[measured] Mo (Im-3m, 1200 K): Enthalpy of mixing of the equiatomic bcc Mo-Ta solid solution (50 at.% Ta) at 1200 K, per atom, relative to pure bcc Mo and Ta; negative means that mixing releases heat: value = -114 meV/atom
[measured] Ni (Fm-3m, 1173 K): Enthalpy of mixing of the disordered fcc Ni0.5Au0.5 solid solution (50 at.% Au) from pure solid Ni and Au, per alloy atom, from EMF measurements near 1173 K; positive means mixing absorbs heat: value = 77 meV/atom
[measured] Au (Fm-3m): Enthalpy of mixing of the disordered fcc Au-Pt solid solution at 50 at.% Pt (concentrated, not the dilute limit) and 1400 K, per atom of alloy, relative to solid Au and Pt (positive = endothermic): value = 38.9 meV/atom
[measured] Co (Fm-3m, film, (111) face): Surface (1/thickness) term K2S of the second-order uniaxial magnetic anisotropy of uncapped Co(111) films on Cu(111), 2 to 6 monolayers thick, at reduced temperature T/Tc = 0.2; vacuum surface and Cu interface not separated; negative favours in-plane magnetisation: value = -0.16 meV/atom
[measured] Au (Fm-3m, 720 K): Mixing enthalpy of the concentrated disordered fcc solid solution of 50 at.% Cu in Au at 720 K, per atom of alloy, relative to pure solid Au and Cu; negative means that mixing is exothermic: value = -53 meV/atom